Experiment gives LiCl (Fm-3m) a heat of fusion of 19.8 kJ/mol. Experiment gives Ni (Fm-3m) a heat of fusion of 17.6 kJ/mol.